Experimental results

[lab-measured] MnCo1.9Ir0.1Si (Fm-3m, 1.8 K): saturation moment per atom = 1.175 μB